Values from experiment

C8H12ClNO2 (P-1, 100 K) by measurement -> unit cell 8.71 Å³ per atom